La2O3 is known to have a band gap of 6.0 eV. $E_g$(Sr2TiO3F2) = 3.36 eV.